| Material | Band gap (eV) |
|---|---|
| BaHf0.176Zr0.824S3 | 1.88 |
| Ba0.42Sr0.58Si2 | 1.17 |
| Ba1.764H2.529I | 3.1 |
| BaCo2As2 | 0 |
| BaAl2B2O7 | 6.19 |
| BaRu2As2 | 0 |
| Ba4Ga4SnSe12 | 2.16 |
| barium yttrium tantalate | 4.6 |
| BaCdGeS4 | 2.58 |
| Ba5In4Te4S7 | 2.13 |